Band gap
- palladium monohydride: 0 eV
- cesium hexabromopalladate (Cs2PdBr6): 1.6 eV
- Pb2Pd: 0 eV
- PuPd3: 0 eV
- Ce2PdIn8: 0 eV
- YbPdCu4: 0 eV
- palladium diphosphide: 0.65 eV
- Pb2Pd(SeO3)2Cl2: 1.96 eV
- PdGa5: 0 eV
- palladium monosulfide (PdS): 1.6 eV